UAu2In
Forbidden gap: 0 eV

uranium(IV) oxide (UO2)
Forbidden gap: 2.1 eV

U2Pd2In
Forbidden gap: 0 eV

UCu2Si2
Forbidden gap: 0 eV

UMn2Ge2
Forbidden gap: 0 eV

Hg3Te2UCl6
Forbidden gap: 2.6 eV

uranium dibismuthide
Forbidden gap: 0 eV

uranium beryllide (UBe13)
Forbidden gap: 0 eV

UCoGa
Forbidden gap: 0 eV

FeGa5U
Forbidden gap: 0 eV